Some typical values of the band-gap energy are 2.08 eV for Ba₃Ge₂O₄Te₃, 4.0 eV for BaO, 2.3 eV for BaCuTeF, 3.25 eV for CsBa₂Nb₃O₁₀, 0 eV for BaSn₃ and 0 eV for BaGe₃.